Mn2P
Energy gap: 0 eV

MgTi2(PO5)2
Energy gap: 3.37 eV